Cd0.245Hg0.755Te
Bandgap: 0.14 eV

Cd(InTe2)2
Bandgap: 1.15 eV

Cu2CdGeS0.8Se3.2
Bandgap: 1.45 eV

Cd0.99Be0.01Te
Bandgap: 1.53 eV

SrCdSnS4
Bandgap: 2.05 eV

CdIn2Se4 (α)
Bandgap: 1.51 eV